Table 3. Bandgap of some solids
Material	Eg (eV)
BeAl2O4	9.0
CaAl2S4	4.63
NaAl11O17	6.0
FeGa2.724Al0.276	0.42
SrAlSiH	0.63
Sr3AlSb3	0.7
Mn2AlB2	0
SrAl12O19	7.6
AuAl	0
Ba8Al2IrO14	0.7